With a gap of around 1.94 eV, Er₂Ti₂S₂O₅ is a semiconductor.

The gap of ErAgGe is 0 eV, as it is metallic.

The gap of ErNi₂B₂C is 0 eV, as it is metallic.

Er₂Fe₃Si₅ is metallic, so its gap is 0 eV.

What is the gap of EuErCuSe₃? It is about 1.79 eV.

Another example is dysprosia, with a gap of 5.0 eV.

DyMo₆Se₈ is a metallic conductor, and has no gap.

It takes approximately 2.8 eV to lift an electron across the gap of Dy₃GaS₆.

For MgDy₂S₄, $E_g$ = 2.38 eV.

Take the gap of DyNiSb to be 0.13 eV.